It takes about 0.57 eV to lift an electron across the band gap of In3GaAs4.

The band gap of LaRh2As2 is 0 eV, as it is metallic.

KSnAsS5 ($E_g$ = 2.11 eV) is a semiconductor.

What is the band gap of Ba2As2S5? It is approximately 2.02 eV.